| Compound | E_g (eV) |
|---|---|
| Ba4Hf1.056Zr2.944S12 | 1.88 |
| Ba2As2S5 | 2.02 |
| Ba2ThS6 | 2.46 |
| BaGa2GeS6 | 3.26 |
| BaCd2P2 | 1.46 |
| Ba3FeS4Cl | 1.65 |
| NaBa4Ge3S10Cl | 3.49 |
| Ba2Cr4GeSe10 | 0.64 |
| BaMo6Se8 | 0 |
| Ba4Ga4SnSe12 | 2.16 |